Ba2TbBiO6
Band gap: 0.92 eV

Y2GdSbO7
Band gap: 2.44 eV

Ca2Sb2O2S3
Band gap: 2.36 eV

Ag5Pb2O6
Band gap: 0 eV